| Material | $E_g$ (eV) |
|---|---|
| Ti₂InN | 0 |
| Ba₂ZrTiO₆ | 3.3 |